Hg is a metal ($E_g$ = 0 eV). Tl₂HgGeSe₄ is a semiconductor with a gap of 1.28 eV. The valence and conduction bands of HgSO₄ are separated by approximately 4.13 eV. HgGa₂S₄ is characterized by a gap of 2.84 eV. Hg₅In₂Te₈ is a semiconductor whose gap is 0.7 eV. Cd₄HgTe₅ is known to have a gap of 1.05 eV. The conduction band of Hg₂Cl₂ lies about 3.5 eV above its valence band. Hg₃Se₂Cl₂ ($E_g$ = 3.2 eV) is a wide-gap material. How wide is the gap in Cs₂Hg₆S₇? It's 1.63 eV. Cu₂HgGeS₄ is a semiconductor whose gap is approximately 1.6 eV.